Another example is KThCuS3, with an energy gap of 2.95 eV. Li2CoSnS4 has an energy gap of around 2.42 eV. NbS2 is metallic, so its energy gap is 0 eV. Cd2GaAgS4 is known to have an energy gap of around 2.28 eV. Another example is SnS0.4Se1.6, with an energy gap of 1.41 eV. $E_g$(Cs2Ga2S5) = 2.91 eV. Ba4Ge3S9Cl2 has a 2.91 eV energy gap. Li2ZnSnS4 is a semiconductor whose energy gap is 2.87 eV. NiS is a narrow-gap material with an energy gap of 0.15 eV. Consider OsS2, which has an energy gap of approximately 2.0 eV.